NH₄Zn₂BO₃Cl₂
Band gap: 6.53 eV

B₂Ru₃Th
Band gap: 0 eV

Ba₂B₅O₉Cl
Band gap: 6.56 eV

VB₂
Band gap: 0 eV